The bandgap of Bi3In5 is 0 eV, as it is metallic. Ce2PdIn8 has a bandgap of 0 eV. It is a metal. Eu3InP3's bandgap is approximately 0.5 eV. Consider Sr2InO3CuS, which has a bandgap of 2.29 eV.